The band gap is 4.0 eV for LiInO2, 4.98 eV for (Al0.17Ga0.83)2O3, 3.55 eV for TaAgSe2O7, 5.0 eV for YbAlO3, 3.21 eV for Ag2WO4 and 1.55 eV for Ag3AsO4.